The band gap is 2.4 eV for calcium tantalum oxynitride (CaTaO2N), 2.23 eV for CuTaO3, 3.35 eV for cadmium pyrotantalate, 4.0 eV for ditantalum pentoxide, 0 eV for OsTa, 1.6 eV for Ba3Ta2Se9, 1.9 eV for LaTaO2N, 0 eV for Ti75Ta25, 2.24 eV for PbTa2V2O11 and 0 eV for Ta3PbS6.